Forbidden gap
- SrSn₄: 0 eV
- Nb₂Sn₂O₇: 2.3 eV
- CsSnCl2.7Br0.3: 2.71 eV
- SnPbO₃: 2.8 eV